{"formula": "Fe2NiAl (F-43m, inverse Heusler, Hg2CuTi type)", "source": "lab-measured", "saturation moment per atom [μB]": 1.1}
{"formula": "UTeAs (I4/mmm)", "source": "lab-measured", "saturation moment per atom [μB]": 0.43}
{"formula": "TiCo2Si (Fm-3m, polycrystal, 2 K)", "source": "lab-measured", "saturation moment per atom [μB]": 0.47}
{"formula": "GdNi2.85Fe0.15 (R-3m, 2 K)", "source": "lab-measured", "saturation moment per atom [μB]": 1.6}
{"formula": "EuAuSb (P63/mmc, along c, 2 K)", "source": "lab-measured", "saturation moment per atom [μB]": 2.3}
{"formula": "UTeSe (Pnma)", "source": "lab-measured", "saturation moment per atom [μB]": 0.54}
{"formula": "SmMn2Ge1.4Si0.6 (I4/mmm, 1.5 K)", "source": "lab-measured", "saturation moment per atom [μB]": 0.47}
{"formula": "Mn2Co0.9V0.1Al (F-43m, 2 K)", "source": "lab-measured", "saturation moment per atom [μB]": 0.4}
{"formula": "PrFe2Ge2 (I4/mmm, along c, 2 K)", "source": "lab-measured", "saturation moment per atom [μB]": 0.6}
{"formula": "YNi0.5Co3.5Si (P6/mmm, 5 K)", "source": "lab-measured", "saturation moment per atom [μB]": 0.33}
{"formula": "CoFeMnGa (F-43m, 5 K)", "source": "lab-measured", "saturation moment per atom [μB]": 0.8}
{"formula": "YFe10Mo2 (I4/mmm, 5 K)", "source": "lab-measured", "saturation moment per atom [μB]": 0.97}
{"formula": "CeRuPO (P4/nmm, tetragonal ZrCuSiAs type, along c, 2 K)", "source": "lab-measured", "saturation moment per atom [μB]": 0.11}
{"formula": "CrNb3S6 (P6322, sqrt3 x sqrt3 Cr-intercalated 2H-NbS2, 2 K)", "source": "lab-measured", "saturation moment per atom [μB]": 0.27}
{"formula": "NiMnSb (F-43m, half-Heusler, MgAgAs-type C1b, 2 K)", "source": "lab-measured", "saturation moment per atom [μB]": 1.3}
{"formula": "CoFeMnGa (F-43m, 5 K)", "source": "lab-measured", "saturation moment per atom [μB]": 0.8}